Laboratory data

- LiCl (Fm-3m): static permittivity (measured) 11.95